Hafnium nickel tin (HfNiSn)'s bandgap is 0.49 eV. The conduction band of SnS0.4Se1.6 lies about 1.41 eV above its valence band. The valence and conduction bands of NaSn0.5Fe0.5S2 are separated by approximately 1.5 eV. SrSnP has a bandgap of 0 eV. It is a metal. How wide is the bandgap in Tl2Sn(AsS3)2? It's around 1.68 eV. The bandgap of USn3 is 0 eV, as it is metallic. The bandgap in Na2ZnSnS4 amounts to about 3.1 eV. CeSn3 is a metal, with no bandgap. ZrNi2Sn is a metal ($E_g$ = 0 eV). Tritin tetroxide (Sn3O4)'s bandgap is 2.9 eV.